The band gap is 0 eV for PtSn4, 0 eV for Ba2Pt9B6, 0 eV for CePt, 0.1 eV for PtSb2, 0 eV for LaPt, 0 eV for UPt5, 0 eV for BiPt, 0 eV for EuGePt, 0 eV for Ce3PtIn11 and 0 eV for InPt3.